Values from experiment

composition	unit cell (experimental)
NaMnH3C3O6 (P213, 153 K)	a = 9.28 Å, 14.3 Å³ per atom
C2H5O3Re (P21/c, 150 K)	a = 6.42 Å